TmTe
Band gap: 0.3 eV

UNi2In
Band gap: 0 eV

UIrGe
Band gap: 0 eV

UPt3
Band gap: 0 eV

UIr
Band gap: 0 eV

U3Au3Sn4
Band gap: 0 eV

UN
Band gap: 0 eV

UGe2
Band gap: 0 eV

UAl3
Band gap: 0 eV

UIn3
Band gap: 0 eV